Table 9. Band gap of some solids
Material	E_g (eV)
Li₃SrMnN₃	1.11
Li₃Ge₃Se₆	2.08
Li₂ZnSiS₄	3.9
LiNb0.25Ta0.75O3	4.18
LiC₁₂	0
Li₃GaP₂	2.18
Li₂SrMn₂N₂	0
Li₂CdSiS₄	3.76
Li₂SrGeS₄	3.75
BiLi	0